SrAlGe is a metallic conductor, and has no band gap.

It takes around 4.04 eV to lift an electron across the band gap of Sr₅Nb₄O₁₅.

SrTi(PO₄)₂ is known to have a band gap of approximately 3.6 eV.

SrPt₃P has a band gap of 0 eV. It is a metal.

Sr₂SiS₄ is a wide-gap material whose band gap is approximately 4.35 eV.

Strontium metaniobate (Eg = 4.18 eV) is a wide-gap material.